formula, source, value [1e-22 cm4/dyne2]
"KI (Fm-3m): Initial rate at which the isothermal volume compressibility of rock-salt KI, β = -(∂V/∂P)_T/V0, falls with hydrostatic pressure: the magnitude of (∂β/∂P)_T at 1 bar, where β is 8.54e-12 cm2/dyne", experimental, 3.3